Take the band gap of ZnBaOS to be approximately 3.9 eV. TbO2's band gap is about 2.0 eV. What is the band gap of LaOCuS? It is around 3.1 eV. YMnO3 is a semiconductor whose band gap is 1.28 eV. With a band gap of approximately 2.2 eV, NiMoO4 (C2/m) is a semiconductor. What is the band gap of Na2Nb4O11? It is 3.6 eV.